Experiment gives SrHfO3 (Pnma, powder) a unit cell of a = 5.765 Å, b = 8.134 Å, c = 5.752 Å.
Experiments find that GdZn (Pm-3m, powder, CsCl-type cubic, 300 K) has a unit cell of a = 3.604 Å.
Experiments find that Sr2P6Rh7 (P-421m) has a unit cell of a = 11.08 Å, c = 4.098 Å, 16.77 Å³ per atom.
Experiment gives PbSn0.45Ti0.55O3 (P4mm) a unit cell of a = 3.975 Å, c = 4.064 Å.